V (Im-3m, bcc to rhombohedral, 300 K): bcc to rhombohedral transition under hydrostatic compression | experimental | value 62 GPa
FeSi (Pm-3m): Zero-pressure bulk modulus K0 = -V dP/dV of CsCl-type (B2) FeSi at 300 K, from the equation of state measured on compression to 67 GPa; positive means the cell shrinks under pressure | experimental | value 225 GPa
I2O5 (P21/c): Pressure at which ambient-pressure monoclinic I2O5 undergoes its first phase transition on compression (applied pressure, positive is compressive; not biaxial strain) | experimental | value 5 GPa
P (R-3m, rhombohedral): rhombohedral to simple cubic | experimental | value 13.6 GPa
FeS (P21/c, powder, monoclinic FeS III to orthorhombic FeS VI): FeS III to FeS VI, approximate boundary observed after laser heating | experimental | value 40 GPa
LaAlO3 (Pm-3m): Hydrostatic pressure above which LaAlO3 is cubic: on compression the octahedral tilts of the rhombohedral phase vanish in a second-order transition, and the crystal stays cubic up to 63 GPa | experimental | value 14.8 GPa
Ag2Te (P21/c, powder, phase II (monoclinic), 300 K): phase II to phase III (Aba2), onset | experimental | value 2.8 GPa
LaMnO3 (Pnma, perovskite, 300 K): insulator-metal transition at room temperature | experimental | value 32 GPa
BaTiO3 (P4mm, powder): Pressure (approximate) at which ferroelectric tetragonal BaTiO3 turns cubic on compression, as seen in its Raman spectrum | experimental | value 2 GPa
CsF (Fm-3m, powder, 295 K): Approximate pressure of the rock-salt (B1) to CsCl-type (B2) transition of CsF on compression at ambient temperature, with no pressure medium (the diffraction patterns place it between 2 and 10 GPa) | experimental | value 5 GPa
Ag2S (P21/c, powder, monoclinic phase I to orthorhombic phase II): phase I (monoclinic) to phase II (P212121), earlier experiment | experimental | value 5.4 GPa
GaSe (P63mc): Approximate pressure at which bulk layered GaSe starts to turn into the rocksalt phase on compression at room temperature (complete near 25 GPa), measured on the epsilon polytype (P-6m2) with some gamma stacking rather than the four-layer P63mc stacking | experimental | value 22 GPa